Ba3(VO4)2 is a wide-gap material whose gap is 3.8 eV.

VAs is a metallic conductor, and has no gap.

ScVO4 possesses a gap of 3.49 eV.

The valence and conduction bands of Cu3V2O8 are separated by 2.0 eV.